Laboratory data

CaWO4 (I41/a, 1.5 K) was studied experimentally, and its elastic constant C16 equals -20.4 GPa. As measured, InPS4 (I-4) is found to have an elastic constant C16 of 0.8 GPa.